Band gap
- Ba5In4Te4S7: 2.13 eV
- Te2I: 0.69 eV
- Te2V2O9: 2.0 eV
- Cs2TeBr4I2: 1.73 eV
- RhTe2: 0 eV
- Ga2Se0.6Te2.4: 1.2 eV